Table 4. Gap of some solids
Material	Eg (eV)
CsAgCl2	4.17
AgIn5Se8	1.1